Band-gap energy
- niobium monophosphide (NbP): 0 eV
- OsNb: 0 eV